Ru₂UZn₂₀ has a band gap of 0 eV. It is a metal.

It takes 2.84 eV to lift an electron across the band gap of Zn₅In₂S₈.

ZnSb is a semiconductor with a band gap of around 0.56 eV.

How wide is the band gap in Sr2Ni0.8Zn0.2TeO6? It's about 3.76 eV.